Bandgap
- CsPb2Cl5: 4.27 eV
- TlHgCl3: 2.74 eV